Pt2Y3 is a metal (Eg = 0 eV). Mg2YVO6 has a band gap of 2.9 eV. Going from yttrium sesquichloride to yttria (Y2O3), the band gap rises from 1.14 eV to 5.6 eV. Eg(Bi0.5Y0.5VO4) = 2.7 eV. Yttrium manganite is known to have a band gap of around 1.28 eV. Eg(Y4Si3S12) = 2.5 eV. The band gap of Y6Ge2.5S14 is 1.71 eV. The band gap of Y3Pt4Ge13 is 0 eV, as it is metallic. The accepted value for the band gap of cesium lithium yttrium bromide is 5.7 eV.